Laboratory data

compound	value (experimental) [Co fraction x]
LaNiO3 (R-3c): Critical fraction x of the Ni replaced by Co at which LaNi1-xCoxO3 turns from a metal (lower x) into an insulator (higher x)	0.65
ZrCo2 (Fd-3m): Approximate lowest Co fraction x in Zr(Fe1-xCox)2 for which no magnetic order or spin freezing is detected down to 4.2 K; none is seen from this x up to Pauli-paramagnetic ZrCo2 (x = 1), that is with up to about 20% of the Co replaced by Fe	0.8